With a bandgap of approximately 1.7 eV, SnWO4 (α) is a semiconductor.

Tc3W2 has no bandgap: it is a metal.

Ba2CoWO6 is characterized by a bandgap of 2.46 eV.

The bandgap of Gd3WO6Cl3 (3.65 eV) is narrower than that of KY(WO4)2 (4.3 eV).

Ag2WO4 is characterized by a bandgap of about 3.21 eV.